| Compound | Band gap (eV) |
|---|---|
| NaTaO₃ | 4.0 |
| FeAgO₂ | 1.82 |
| GdBi₂ClO₄ | 2.34 |
| BaZn(TeO₃)Cl₂ | 4.48 |